C₇H₈N₂O₂ has a 2.49 eV band gap. What is the band gap of K₂FeGe₃Se₈? It is 1.95 eV. Take the band gap of K₂Hg₃Ge₂S₈ to be around 2.7 eV. For Cr₃Ge, the band gap is zero. For LaCrGe₃, the band gap is zero. Germanium diarsenide (GeAs₂) is known to have a band gap of 1.06 eV.